Cs2KBiCl6 (Eg = 3.35 eV) is a wide-gap material.

GdBi2ClO4 is a semiconductor whose forbidden gap is approximately 2.34 eV.